The band gap of PrNi₂B₂C is 0 eV, as it is metallic.

What is the band gap of Po? It has none, as it is a metal.

It takes 1.82 eV to lift an electron across the band gap of K₂PdBr₄.

LaPd₂Si₂ is a metal, with no band gap.

For Li₂PdO₃, E_g = 2.29 eV.

BiPd is a metal (E_g = 0 eV).

What is the band gap of CePd₂Ga? It has none, as it is a metal.

The band gap of As₃Pd₅ is 0 eV, as it is metallic.

What is the band gap of La₇Pd₃? It has none, as it is a metal.

GePdYb has no band gap: it is a metal.